Table 6. Bandgap of some solids
Material	Eg (eV)
La3Ga5.5Nb0.5O14	3.95
Ba2LaBiO6	1.6
LaOs4As12	0
AgLaSiS4 (P21/c)	3.33
LaCd3P3	0.73
LaS0.513Se0.487F	2.35
LaLuO3	5.6
LaOBr	5.35
CaLa2Ti3O10	3.4
LaS3Y	2.0